Consider Cu6GeWSe8, which has a band gap of around 1.59 eV. The band gap of CuI is around 3.0 eV. How wide is the band gap in CuWO4? It's 2.3 eV. Nb0.78Ta0.22CuO3's band gap is 1.97 eV.